BaGa₂SiSe₆
Band gap: 2.88 eV

NbAgSe₂O₇
Band gap: 3.12 eV

Cs₂HgSe₂(H₂O)₂
Band gap: 2.4 eV

Dy₄Ti(SeO)₄
Band gap: 0.31 eV